Values from experiment

[measured] Al (Fm-3m, powder): Cubic lattice constant at 25 degC of Al with 0.88 at.% Ge in solid solution, up from 4.0413 kX in pure Al (1 kX = 1.00202 angstrom): value = 4.0426 kX
[measured] Ta5Si3 (I4/mcm): Lattice constant a of Ta5Si3 in its high-temperature tetragonal W5Si3-type form (I4/mcm), in kX units (1 kX = 1.002 A): value = 9.86 kX